Take the band gap of CsGeB₃O₇ to be approximately 5.76 eV. PbFe₁₂O₁₉ is a semiconductor. Its band gap is 2.3 eV. TaO₂F exhibits a band gap of 4.1 eV. With a band gap of about 2.5 eV, Bi₆Fe₂Ti₃O₁₈ is a semiconductor. What is the band gap of NaTePO₅? It is approximately 3.83 eV. Ca₂P₂O₇ is an insulator with a band gap of about 8.3 eV.